Ag2GeS3 is a semiconductor. Its gap is 1.98 eV. TlGaS2's gap is about 2.45 eV. Sr2CoGe2S6O is a semiconductor. Its gap is about 2.77 eV. The accepted value for the gap of LaS3Y is 2.0 eV.